With a band gap of about 2.77 eV, Ce3Cl(SiS4)2 is a semiconductor.

The band gap in Ag2CdSiS4 amounts to 2.56 eV.

Chromium disilicide is known to have a band gap of around 0.35 eV.

For CeRu2Si2, the band gap is zero.

LaSi5 has no band gap: it is a metal.

It takes 1.71 eV to lift an electron across the band gap of silicon monophosphide.

Elemental silicon (Si) has a band gap of about 1.12 eV.

How wide is the band gap in Sr2Si5N8? It's around 4.68 eV.

Trimanganese silicide has no band gap: it is a metal.

The band gap of Nb4NiSi is 0 eV, as it is metallic.